Experimental results

Researchers measured GdGe2Pd2 (I4/mmm, at 5 K, from the magnetisation curve, on a polycrystal) and found that its magnetic order is antiferromagnetic. Researchers measured HoAuSn (F-43m, cubic half-Heusler) and found that its magnetic order is antiferromagnetic. When La4Co4Pb (Pbam, orthorhombic La4Co4X type) is measured, the magnetic order is antiferromagnetic. When RbCo2Se2 (I4/mmm, at 2 K, by magnetisation measurements, on a single crystal) is measured, the magnetic order is ferromagnetic. When C2CoHo (Amm2, of the Ho moments, for Ho) is measured, the magnetic order is ferromagnetic. Researchers measured ErAl3 (R-3m, by magnetic measurements, on a single crystal, at low temperature) and found that its magnetic order is antiferromagnetic. Researchers measured Yb2Si2O7 (C2/m, with a gapped singlet ground state, at 0.05 K, by neutron diffraction, on a single crystal) and found that its magnetic order is none. When UN (Fm-3m, in a type-I pattern, at low temperature) is measured, the magnetic order is antiferromagnetic. When UIrGe (Pnma, orthorhombic TiNiSi-type) is measured, the magnetic order is antiferromagnetic. When Mn4Ta2O9 (P-3c1, powder, trigonal corundum-derived, 1 K) is measured, the magnetic order is antiferromagnetic. When TlCo2S2 (I4/mmm, at low temperature) is measured, the magnetic order is ferromagnetic. Researchers measured GePrRu (P4/nmm, of the Pr moments, with ferromagnetic layers coupled antiferromagnetically along c, by neutron diffraction, at low temperature, for Pr) and found that its magnetic order is antiferromagnetic. When PrRh6Ge4 (P-6m2, down to 0.4 K, by magnetisation, resistivity and heat capacity, on a single crystal) is measured, the magnetic order is none. Researchers measured LiMnO2 (Pmmn, in a pattern that doubles all three axes, at 11 K, by neutron diffraction, on a powder) and found that its magnetic order is antiferromagnetic. Researchers measured GdFe2Zn20 (Fd-3m, cubic CeCr2Al20 type) and found that its magnetic order is ferromagnetic. When CeSi (Pnma, in a commensurate pattern, at low temperature) is measured, the magnetic order is antiferromagnetic. Researchers measured NdTiO3 (Pnma, of the Ti moments, in a G-type pattern, at low temperature, for Ti) and found that its magnetic order is antiferromagnetic. Researchers measured Sr3Ir2O7 (I4/mmm, tetragonal Ruddlesden-Popper n=2) and found that its magnetic order is antiferromagnetic. When Tm3Cu4Ge4 (Immm, at 1.6 K, by neutron diffraction, on a powder) is measured, the magnetic order is antiferromagnetic. When TbSb (Fm-3m, with ferromagnetic (111) planes stacked antiparallel, by neutron diffraction, at low temperature) is measured, the magnetic order is antiferromagnetic. Researchers measured Au3Bi4Ce3 (I-43d, down to 1.8 K, by magnetic susceptibility and heat capacity, on a single crystal) and found that its magnetic order is antiferromagnetic. Researchers measured TlCu1.73Fe0.27Se2 (I4/mmm, ThCr2Si2-type body-centred tetragonal) and found that its magnetic order is ferromagnetic. When MgYb2Se4 (Fd-3m, by susceptibility and specific heat, on a polycrystal) is measured, the magnetic order is antiferromagnetic. When I3Np (Cmcm, down to 2.7 K, from the magnetic susceptibility) is measured, the magnetic order is none.